Experimental results

formula	unit cell (measured)
C12H12CrO6 (R3, 293 K)	a = 12.7 Å, c = 6.86 Å, 10.3 Å³ per atom
TaAgS3 (Cmcm)	a = 3.38 Å, b = 14.06 Å, c = 7.75 Å, 18.4 Å³ per atom
Po (C2)	37.4 Å³ per atom
C27H25NO4 (P-1, 173 K)	9.8 Å³ per atom
Sr2P2O7 (Pnma)	a = 8.91 Å, b = 5.4 Å, c = 13.11 Å, 14.3 Å³ per atom
BiFeO3 (R3c, nanostructure, 295 K)	a = 5.58 Å, c = 13.88 Å
Re0.5Os0.5 (P63/mmc)	a = 2.75 Å, c = 4.37 Å
LiWF6 (R-3, powder)	a = 5.23 Å, c = 13.61 Å
CuH10C6N3 (R-3, 123 K)	a = 19.69 Å, c = 14.2 Å, 13.2 Å³ per atom
In2Au3 (P-3m1)	a = 4.54 Å, c = 5.66 Å
CoH10C6N4Cl4 (P21/c, 223 K)	13.3 Å³ per atom
Si (Fd-3m, diamond cubic, 300 K)	a = 5.43 Å
AgC2O2N6H3 (P21/c, 100 K)	10.1 Å³ per atom
BaAg2Te2 (Pnma)	a = 10.89 Å, b = 4.61 Å, c = 11.81 Å
TlAsS2 (P21/c)	25.6 Å³ per atom
MnGeO3 (R-3)	a = 5.01 Å, c = 14.32 Å